Gap
- Li3AlN2: 4.4 eV
- BaAlGe: 0 eV
- CuAlBr4: 4.39 eV
- SrAl12O19: 7.6 eV
- TiAl: 0 eV
- Li5AlSe4: 3.65 eV
- Am: 0 eV
- Ar: 14.2 eV
- KHgAs: 0.14 eV
- RhAsSb: 0.4 eV